Measured properties

Task: give the experimental result for Ca2Pb (Pnma).
Answer: melting point 1480 K